Experimental results

Task: give the experimental result for CeCoGe3 (I4mm, of the Ce moments, at 2 K, by neutron diffraction, on a single crystal, for Ce).
Answer: direction of the moments along c

Task: give the experimental result for GdRh2Si2 (I4/mmm, of the Gd moments, at 3.5 K, from the magnetisation in a field, on a single crystal, for Gd).
Answer: direction of the moments along [110]